The band gap is 3.03 eV for ZnGeGaN3, 0.88 eV for Tl2InGaTe4, 2.26 eV for gallium phosphide (GaP), 9.8 eV for gallium(III) fluoride (GaF3), 0 eV for vanadium-gallium (V3Ga), 0.7 eV for gallium(III) antimonide, 2.17 eV for CsGaSe3, 3.94 eV for gallium(III) iodate (Ga(IO3)3), 2.64 eV for BGSe and 0 eV for Ga4Fe3.